By experiment, one obtains for AsI3 (R-3, 298.15 K) a formation enthalpy of -58 kJ/mol.